Values from experiment

C5H5O4N3 (P21/c, 295 K) by measurement -> unit cell 10.0 Å³ per atom